For PrNi₂B₂C, the gap is zero. PrScO₃ is a wide-gap material with a gap of about 4.74 eV. PrPt₃Si is metallic, so its gap is 0 eV. For Pr₂Ru₂O₇, Eg = 0.25 eV. The gap in Pr0.5Sr0.5MnO3 amounts to 0.3 eV. PrVO₄'s gap is 3.06 eV. What is the gap of Po? It has none, as it is a metal. Consider PdPS, which has a gap of about 1.4 eV. The gap of CeAlPd is 0 eV, as it is metallic. SrPd₂Ge₂ has no gap: it is a metal.